The band gap is 12.65 eV for LiCaAlF6, 2.67 eV for CuAlSe2, 0 eV for UAl3Ni2, 0 eV for SrAlGe, 6.5 eV for SrAl2O4 and 2.95 eV for AgAlO2.